Band gap
- Bi3Fe: 0 eV
- Bi4BrI3O4: 1.78 eV
- SiBiTe3: 0.25 eV
- Bi2Mo0.94W0.06O6: 2.56 eV
- holmium monobismuthide (HoBi): 0 eV
- bismuth sulfochloride: 1.89 eV
- Bi2Te1.5S1.5: 0.2 eV
- bismuth zirconate: 2.27 eV
- potassium bismuthate (KBiO3): 2.04 eV
- Bi5O7I: 2.59 eV